Table 2. Band gap of some solids
Material	$E_g$ (eV)
GaTaO4	4.61
AgAl0.2Ga0.8O2	2.31
Rh2Ga9	0
PtGa2	0
GaTe	1.66
Ga4Fe3	0